Table 7. Bandgap of some solids
Material	Eg (eV)
yttrium lithium fluoride (LiYF₄)	10.3
Y₄AlSiNO₈	4.56